Take the bandgap of Hg0.85Mn0.15Se to be around 0.41 eV. MnSi is metallic, so its bandgap is 0 eV. The accepted value for the bandgap of Zn0.12Mn0.88Ga2Se4 is around 2.65 eV. LiMn₂O₄ is a semiconductor whose bandgap is 1.2 eV. With a bandgap of about 1.9 eV, BaMnSnS₄ is a semiconductor. MnAs has no bandgap: it is a metal. AuMn has a bandgap of 0 eV. It is a metal. It takes 2.24 eV to lift an electron across the bandgap of Mn0.5Cd0.5S. Zn0.25Mn0.75Ga2Se4 exhibits a bandgap of 2.52 eV. With a bandgap of about 2.0 eV, MnS₂ is a semiconductor.